For LiPd2Ge, the energy gap is zero.

With an energy gap of about 4.65 eV, Li3TaO4 is a wide-gap material.

Li is a metallic conductor, and has no energy gap.

Take the energy gap of LiInSe2 to be approximately 2.86 eV.

Li0.062Ni0.938O has an energy gap of 3.89 eV.

For Li2TiTeO6, Eg = 3.67 eV.

LiMgP exhibits an energy gap of around 2.43 eV.

Take the energy gap of LiCu3TiSe4 to be 1.86 eV.

The accepted value for the energy gap of LiInS2 is 3.57 eV.

LiBa2InS4 has an energy gap of approximately 3.05 eV.